Consider AgNb0.35Ta0.65O3, which has a band gap of approximately 3.0 eV. Ag2Mo2O7's band gap is 2.63 eV. For K2Ag2GeSe4, $E_g$ = 2.0 eV. Cs2Ag2SnS4 is known to have a band gap of about 2.72 eV. The conduction band of KAgTeS3 lies about 2.4 eV above its valence band. AgIn(WO4)2 is a wide-gap material with a band gap of approximately 3.12 eV. Ag2SrGeS4 is a semiconductor. Its band gap is about 1.73 eV. For CsAgSe4, the band gap is around 1.63 eV. Ag2BaSiS4 is known to have a band gap of approximately 2.2 eV. Take the band gap of AgAlO2 to be 2.95 eV.